{"formula": "Bi4Se3 (R-3m, 763 K): Solubility limit of S in Bi4Se3 at 490 °C: the largest share of the Se that S can replace in single-phase Bi4(Se,S)3, the solid solution running from pure Bi4Se3 up to this limit", "source": "measured", "value [mol % Bi4S3]": 45}